ScV0.3P0.7O4 has a 3.94 eV gap.

Take the gap of VMoO5 to be 1.6 eV.

The valence and conduction bands of NdVO4 (zircon) are separated by about 3.72 eV.

Consider PrVO4, which has a gap of 3.06 eV.